Experimental results

Ir (Fm-3m, 300 K) by measurement -> elastic constant C11 580 GPa
Au (Fm-3m, 0 K) by measurement -> elastic constant C11 201.6 GPa
SiO2 (P3121, alpha-quartz (trigonal, point group 32), 303.15 K) by measurement -> elastic constant C11 86.76 GPa
Bi (R-3m, at 290 K, by ultrasonic pulse echo overlap, on a single crystal) by measurement -> elastic constant C11 63.4 GPa
TeO2 (P43212, 0 K) by measurement -> elastic constant C11 59.5 GPa
AlPO4 (P3221) by measurement -> elastic constant C11 64 GPa
GaN (P63mc, film, wurtzite) by measurement -> elastic constant C11 365 GPa
Mg2SiO4 (Imma) by measurement -> elastic constant C11 370.5 GPa
Ti3Al (P63/mmc) by measurement -> elastic constant C11 176.2 GPa
SrF2 (Fm-3m, 300 K) by measurement -> elastic constant C11 124.6 GPa
AgCl (Fm-3m, 20 K) by measurement -> elastic constant C11 75.85 GPa
SrTiO3 (Pm-3m, cubic perovskite) by measurement -> elastic constant C11 322 GPa